The conduction band of CdLa2S4 lies about 2.6 eV above its valence band.

The conduction band of CdHgC4(SN)4 lies 3.27 eV above its valence band.

What is the bandgap of Pb7S2Br10? It is 2.0 eV.

The bandgap of Rh17S15 is 0 eV, as it is metallic.

Cu2SiS3 possesses a bandgap of around 2.56 eV.

Na2Ga2SiS6 possesses a bandgap of 3.93 eV.